The forbidden gap is 3.51 eV for Cs2SnCl2.57Br3.43, 2.22 eV for Hg3Se2Br2, 2.47 eV for Cs3Bi1.2Sb0.8Br9 and 0 eV for C6Li.